The accepted value for the forbidden gap of Sm2Mn3Sb4S12 is about 1.5 eV. Mn2P is a metal, with no forbidden gap. Eg(BaMn2Sb2) = 0.41 eV. Na8Mn2(Ge2Se6)2 is a semiconductor with a forbidden gap of 1.95 eV. What is the forbidden gap of NaSn0.5Mn0.5S2? It is 0.7 eV. The conduction band of MnPS3 lies about 3.0 eV above its valence band.